Band-gap energy
- barium orthoplumbate (Ba2PbO4): 1.7 eV
- CsPbBr0.6Cl2.4: 2.79 eV
- NbPbS3: 0 eV
- Ta3Pb: 0 eV
- PbTl2: 0 eV
- Pb2Ge(SeO3)4: 4.1 eV